Co2Sc has a band gap of 0 eV. It is a metal.

Another example is Sr3Sc2Ag2Se2O5, with a band gap of around 2.4 eV.

What is the band gap of ScNiSb? It is about 0.38 eV.

ScGe2 is a metal, with no band gap.